Laboratory data

CaSn(BO3)2 (R-3, at 589 nm, along c) | lab-measured | refractive index 1.66